La2TeO6
Bandgap: 4.3 eV

NiTe2
Bandgap: 0 eV